The valence and conduction bands of CuAlGeSe4 are separated by 2.25 eV. Take the forbidden gap of Cu0.645Ga0.615Ge0.38S2 to be around 2.28 eV. Cs2ZnGe3Te8 (Eg = 1.07 eV) is a semiconductor. FeGeU is a metallic conductor, and has no forbidden gap. Germanium diarsenide (GeAs2) is a semiconductor with a forbidden gap of 1.06 eV. The forbidden gap in Eu3Ag2Ge2Se8 amounts to approximately 2.0 eV. What is the forbidden gap of Ge0.946Sn0.054? It is 0.61 eV. SrPt4Ge12 has no forbidden gap: it is a metal. It takes approximately 0.7 eV to lift an electron across the forbidden gap of germanium(II) telluride. The forbidden gap in Zn0.9Ge0.9Ga0.2N2 amounts to around 3.05 eV.